The accepted value for the gap of SrZnSnSe₄ is approximately 2.14 eV. For Bi2Te2.1Se0.9, Eg = 0.33 eV. It takes 2.16 eV to lift an electron across the gap of Cs₂CdSn₃Se₈. Ga2Se0.3Te2.7 has a gap of about 1.15 eV. The gap of GeSe is about 1.16 eV. The accepted value for the gap of KH₃(SeO₃)₂ is about 4.88 eV. Consider Sn2SbS1.5Se0.5I3, which has a gap of 1.55 eV. KHgSbSe₃ has a wider gap (1.85 eV) than Tl₂GeSe₃ (1.7 eV). The accepted value for the gap of AgGa0.5In0.5Se2 is about 1.4 eV.